Reported measurements

- WSe2 (P-6m2, nanostructure, 1 layer, 295 K): Pressure coefficient of the direct K-K (A) exciton photoluminescence peak of monolayer WSe2 under hydrostatic pressure up to 5.42 GPa at room temperature; positive means the peak moves to higher energy with pressure: value (lab-measured) 31.5 meV/GPa
- YVO4 (I41/amd): Slope of the direct band gap of zircon-type YVO4 with hydrostatic pressure (not uniaxial stress), dEg/dP, from ambient pressure up to the transition to scheelite near 7.4 GPa; positive means the gap widens under compression: value (lab-measured) 18.7 meV/GPa
- CdSe (P63mc): Linear hydrostatic pressure coefficient dEg/dP of the direct band gap of wurtzite CdSe at room temperature; positive means the gap widens under compression: value (lab-measured) 43.1 meV/GPa
- Cd(GaS2)2 (I-4): Pressure coefficient dEg/dP of the direct band gap under hydrostatic pressure, linear fit below 3 GPa (positive: the gap widens on compression): value (lab-measured) 81 meV/GPa
- PbS (Fm-3m, nanostructure): Hydrostatic pressure coefficient of the lowest exciton peak (confined gap) of 6.7 nm rock-salt PbS nanocrystals, linear fit from ambient to about 5 GPa (negative: red shift under compression): value (lab-measured) -61 meV/GPa
- MgZnO2 (P63mc, film, 295 K): Pressure coefficient dEg/dP of the band gap of wurtzite Mg0.3Zn0.7O (30% Mg on the cation sites, not 50%) under hydrostatic pressure, up to the rock-salt transition at about 7.5 GPa; positive means the gap widens on compression: value (lab-measured) 29 meV/GPa
- InN (P63mc): Hydrostatic pressure coefficient dEg/dP of the fundamental band gap (0.65 eV at zero pressure) of undoped wurtzite InN; positive means the gap widens under compression: value (lab-measured) 32 meV/GPa
- InCuSe2 (I-42d): Pressure coefficient dEg/dP of the direct band gap of chalcopyrite CuInSe2 under hydrostatic pressure, linear up to the transition near 7 GPa (positive: the gap widens on compression): value (lab-measured) 30 meV/GPa
- InCuS2 (I-42d): Linear pressure coefficient dEg/dP of the direct band gap of chalcopyrite CuInS2 under hydrostatic pressure, measured up to about 10 GPa; positive means the gap widens on compression: value (lab-measured) 24 meV/GPa
- GaN (P63mc, film): Size of the shift of the near-band-edge photoluminescence lines per GPa of biaxial stress in the (0001) plane (compression raises the energy, tension lowers it); uncertainty 2 meV/GPa: value (lab-measured) 27 meV/GPa
- ZnO (P63mc, nanostructure, 295 K): Linear hydrostatic pressure coefficient alpha of the band gap (near-band-edge emission) of wurtzite ZnO nanowires, in the fit E(P) = E(0) + alpha P + beta P^2 up to about 12 GPa; positive means the gap widens under compression: value (lab-measured) 29.6 meV/GPa
- InCuTe2 (I-42d): Linear pressure coefficient dEg/dP of the band gap of chalcopyrite CuInTe2 at room temperature, under hydrostatic pressure (not biaxial strain); positive means the gap widens on compression: value (lab-measured) 53 meV/GPa
- EuS (Fm-3m, powder, NaCl-type (B1), 300 K): optical gap, 13.5 to 21.5 GPa: value (lab-measured) -32 meV/GPa
- In2Se3 (P61, film): Slope dE/dp of the near-band-edge (bound-exciton, 1.88 eV at 1 atm) photoluminescence peak of gamma-In2Se3 under applied pressure (not biaxial strain), at room temperature, for pressures above 1.4 GPa. Negative means the peak moves to lower energy on compression; below 1.4 GPa the slope is nearly zero: value (lab-measured) -25 meV/GPa
- MgZn2O3 (P63mc, film): Hydrostatic pressure coefficient dEg/dP of the band gap of wurtzite Mg0.3Zn0.7O at room temperature, up to the rock-salt transition near 7.5 GPa (positive: the gap widens under compression): value (lab-measured) 29 meV/GPa